How wide is the bandgap in Ga0.85In0.15Se? It's 1.89 eV. What is the bandgap of ytterbium monoselenide (YbSe)? It is 1.35 eV. Indium monoselenide (InSe) (E_g = 1.25 eV) is a semiconductor. Tl2SnHgSe4 has a 1.26 eV bandgap. With a bandgap of 2.28 eV, LaS0.254Se0.746F is a semiconductor. The bandgap of CsSc(SeO3)2 is around 5.2 eV.